The valence and conduction bands of Cs3Bi2I6Cl3 are separated by 2.07 eV. For InSb2S4Cl, E_g = 1.8 eV.